ZrB12
Bandgap: 0 eV

Ga0.995B0.005Se
Bandgap: 1.96 eV

BaB2O4
Bandgap: 6.2 eV

Cd12Ge17B8O58
Bandgap: 4.27 eV

Cr3B4
Bandgap: 0 eV

BaAl2B2O7
Bandgap: 6.19 eV